Laboratory data

## LaGaO3 (R-3c, powder): Sum of cation-vacancy formation and migration energies (approximate) in Sr- and Mg-doped LaGaO3 (La0.9Sr0.1Ga0.9Mg0.1O2.9): activation energy of bulk La tracer diffusion at the high end of 900-1400 C. La, Sr and Mg give similar values, so the authors propose a cluster of A-site, B-site and O vacancies rather than an isolated La vacancy
Measured results
value: 4.5 eV

## GaN (P63mc, film, 18 K): Peak energy of the broad emission band (430 nm) from excitons bound to isoelectronic phosphorus on the N site in P-implanted, annealed GaN. It lies below the 357 nm donor-bound exciton line of the unimplanted film and is an impurity emission, not the band gap
Measured results
value: 2.88 eV

## TiH2 (Fm-3m): Effective activation enthalpy for deuterium diffusion (jumps from filled to vacant tetrahedral sites) in the deuteride TiD1.74, where 13% of the D sites are vacant; a migration barrier, not a vacancy formation energy
Measured results
value: 0.6 eV

## Fe (Im-3m, polycrystal): Interaction (binding) energy of a pair of Al atoms in bcc iron with 4 at.% Al, from Mossbauer neighbour counts frozen in at about 700 K (positive means the Al atoms repel; uncertainty 0.0022)
Measured results
value: 0.0281 eV

## SiC (P63mc, 4-layer polytype): Depth below the conduction-band edge of the deepest of three Cr levels in n-type 4H-SiC (trace Cr; positive means below the edge)
Measured results
value: 0.74 eV

## SrTiO3 (Pm-3m): Height of the Fe3+/Fe4+ charge-transition level of dilute Fe on the Ti site above the valence band maximum of SrTiO3; lower end of the quoted range of 0.8 to 0.9 eV
Measured results
value: 0.8 eV

## C (Fd-3m): Photon energy of the zero-phonon line of the only cobalt-related absorption band detected in diamond grown from a cobalt-containing solvent-catalyst. It is a sub-gap optical transition of a trace cobalt-related centre, not a shift of the band gap, and the centre is not shown to be isolated substitutional Co
Measured results
value: 1.852 eV

## KCl (Fm-3m): Enthalpy to form one Schottky pair (one K vacancy plus one Cl vacancy, separated) in KCl, from a fit without long-range Coulomb interactions between defects; positive means it costs energy
Measured results
value: 2.59 eV

## Mg (P63/mmc): Intrinsic formation energy of one vacancy in hcp magnesium, from the resistivity quenched in from the higher range of temperatures (positive means it costs energy to form)
Measured results
value: 0.93 eV

## GaSe (P63/mmc, nanostructure, 8 layers, 7.1 nm): Acceptor level attributed to the Ga vacancy, measured upward from the valence band maximum (0.16 ± 0.02 eV above it), in an 8-layer Si-doped GaSe flake
Measured results
value: 0.16 eV

## Cu4O3 (I41/amd, film): Ionisation energy of the native acceptor in undoped p-type Cu4O3 (level above the valence-band top), from the thermal activation of holes. The measurement doesn't identify the defect; the quoting paper's calculations attribute the p-type conduction to Cu vacancies on the Cu+ site
Measured results
value: 0.12 eV

## SiC (P63mc, 4-layer polytype): activation energy for electron emission to the conduction band from the S2 trap, the deeper of two acceptor levels assigned to the silicon vacancy in 4H-SiC
Measured results
value: 0.7 eV

## LiF (Fm-3m): Photon energy of the peak of the F-centre optical absorption band (one electron trapped at a fluorine vacancy), inside the band gap of LiF, at room temperature
Measured results
value: 4.98 eV

## LiInSe2 (Pna21): Hole-trap level above the valence-band maximum (Ev + 0.15 ± 0.12 eV) in a neutron-irradiated crystal, tentatively assigned to the (0/−) acceptor transition of the In vacancy; the peak probably overlaps that of a second shallow hole trap
Measured results
value: 0.15 eV

## TiCdO3 (Pna21, nanostructure): Band gap of CdTiO3 in its room-temperature orthorhombic perovskite (Pnma) phase, from a Tauc plot for direct transitions; the gap itself, not a shift
Measured results
value: 2.98 eV

## GaN (F-43m, film, 13 K): Photon energy of the high-energy half-intensity edge of the luminescence (the Fermi level in the filled conduction band) of cubic GaN doped with Ge to its limit, 3.3e20 free electrons per cm3, at 13 K; band filling lifts it above the undoped gap of 3.293 eV
Measured results
value: 3.85 eV

## Nb (Im-3m): Formation energy of one Nb monovacancy in bcc niobium (positive means it costs energy to form): upper end of the range of experimental values, 2.6 to 3.07 eV
Measured results
value: 3.07 eV

## SnO2 (P42/mnm): Depth of the donor level attributed to the oxygen vacancy (F-centre) in bulk SnO2: about 0.15 eV (positive means below the conduction band minimum), from the 1965 and 1973 electrical studies of Marley and Dockerty and of Samson and Fonstad
Measured results
value: 0.15 eV

## GaAs (F-43m): Photon energy of the below-gap photoluminescence band assigned to the intracentre (d-d) emission of dilute V3+ in GaAs
Measured results
value: 0.72 eV

## Cd(InS2)2 (Fd-3m): Cd vacancy level in CdIn2S4: literature energy of the photoluminescence band assigned to an electron falling from the conduction band to the Cd-vacancy level (optical depth below the conduction band)
Measured results
value: 1.45 eV

## LaGaO3 (R-3c, powder): Migration energy (approximate) for vacancy-mediated La diffusion in Sr- and Mg-doped LaGaO3 (La0.9Sr0.1Ga0.9Mg0.1O2.9): activation energy of bulk diffusion at the low end of 900-1400 C, where the vacancy concentration is frozen in. All host and impurity cations studied give nearly the same value, so the authors propose a cluster of A-site, B-site and O vacancies rather than an isolated La vacancy
Measured results
value: 2 eV

## V2O5 (Pmmn, nanostructure): Approximate height of the occupied oxygen-vacancy gap-state photoemission peak above the valence band maximum in thermally reduced V2O5; positive means above the valence band maximum; vacancy site not resolved
Measured results
value: 1 eV

## HgSe (F-43m): Vacancy formation energy in HgSe (positive = costs energy): the Arrhenius slope of the lattice-constant change against quenching temperature above about 350 degC. The authors assign it to Schottky defects (Se vacancy plus Hg vacancy) and use it, undoubled, as E in Se-vacancy concentration ~ exp(-E/kT)
Measured results
value: 0.5 eV

## Ga2S3 (Cc, 15 K): Peak photon energy of the D1 defect luminescence band of undoped monoclinic Ga2S3 at 15 K, tentatively assigned to an electron falling from the S-vacancy donor band to the higher of two Ga-vacancy acceptor levels (band-edge emission lies at about 3.36 eV)
Measured results
value: 1.99 eV